K2Hg3Ge2S8 is a semiconductor with a band gap of approximately 2.7 eV. It takes 6.39 eV to lift an electron across the band gap of KZn2BO3Cl2. KHgSb is a narrow-gap material whose band gap is about 0.2 eV. K3Sm(AsS4)2 has a band gap of approximately 2.2 eV. KSrCO3F is an insulator whose band gap is around 6.36 eV. KSb and potassium pentadecaphosphide (KP15) have band gaps of 0.9 and 1.8 eV, respectively. KSnSb has a 0.54 eV band gap. K2SrTa2O7 has a band gap of around 3.8 eV. Potassium bismuthate (KBiO3) is a semiconductor. Its band gap is around 2.04 eV.